DyOCl
Band gap: 5.72 eV

MgMoO4
Band gap: 4.97 eV

BaNb2P2O11
Band gap: 3.55 eV

Zn4B6O13
Band gap: 5.8 eV

Ca3Ti2O7
Band gap: 3.94 eV

Li2PdO3
Band gap: 2.29 eV

TiO2 (rutile)
Band gap: 3.0 eV

KIO3
Band gap: 4.02 eV

Cd2GeO4
Band gap: 3.15 eV

SmFeO3
Band gap: 2.06 eV